Table 5. Bandgap of some solids
Material	Eg (eV)
lanthanum rhodate	1.6
LaYbS3	1.6